The forbidden gap is 0 eV for PuP, 1.98 eV for Ca2CdP2, 0.9 eV for GeP and 5.16 eV for Ca5(PO4)2(SiO4).